Band gap
- yttrium sesquicarbide (Y₂C₃): 0 eV
- CsPbCO₃F: 4.15 eV
- vanadium aluminum carbide (V₂AlC): 0 eV
- Rb₂PdC₂: 2.77 eV
- lithium carbonate (Li₂CO₃): 7.5 eV
- C₁₀H₄N₄S₄: 2.61 eV
- VC0.5: 0 eV
- C₄H₄N₆O₅: 2.45 eV
- calcium orthoplumbate (Ca₂PbO₄): 2.94 eV
- Ca₂Ge₇O₁₆: 5.5 eV